The band gap is 3.02 eV for CsGaSnS4, 2.0 eV for Cs2O, 2.5 eV for CsTl0.9Cl3, 1.0 eV for K2CsSb, 1.88 eV for Cs2PtBr6 and 3.1 eV for CsVO3.